Measured properties

compound & method & unit cell \\
\hline
GeP2H16C6I2 (P-1, 120 K) & experiment & 12.36 Å³ per atom \\